What is the band gap of Cu1.95Zn1.1Sn0.96Se4? It is 1.01 eV. DyMo6Se8 is a metal, with no band gap. RbCuZrSe3 is a semiconductor. Its band gap is 0.95 eV. KEuPSe4 ($E_g$ = 1.88 eV) is a semiconductor. For Nb3Se4, the band gap is zero. CuGa0.95In0.05Se2 is a semiconductor. Its band gap is 1.65 eV. Cs2Mo12Se14 is a metallic conductor, and has no band gap. Cu2BaSnSe2S2 is characterized by a band gap of around 1.63 eV. Take the band gap of Al0.66In1.34Se3 to be approximately 2.2 eV. The band gap of copper diselenide (CuSe2) is 0 eV, as it is metallic.